Table 9. Band gap of some solids
Material	E_g (eV)
Na2Ta4O11	4.3
NaMo6S8	0
sodium iodide (NaI)	5.9
Na2BaSnS4	3.27
NaYbSe2	1.9
sodium orthothiostannate	3.25
sodium bismuthate(V) (NaBiO3)	2.6
Na2MgPb	0
Na2ZnSnS4	3.1
Na2SrSiS4	3.87